Laboratory data

## ZnAu (Pm-3m): Slope with applied pressure (pressure-cell compression, not biaxial strain) of the martensitic transition temperature of AuZn, from cubic B2 to the rhombohedral phase (64 K at zero pressure), in the linear low-pressure regime; negative means that compression lowers the transition temperature
Experimental results
value: -11.7 K/GPa

## B2Mo (P6/mmm): Pressure slope of the superconducting transition temperature of AlB2-type MoB2 between about 70 and 110 GPa; positive means Tc rises under compression
Experimental results
value: 0.1 K/GPa